Going from Dy₂Mo₂O₇ to CsLiMoO₄, the band gap rises from 0.17 eV to 4.2 eV. Mo₂GaC is a metallic conductor, and has no band gap. Mo has no band gap: it is a metal.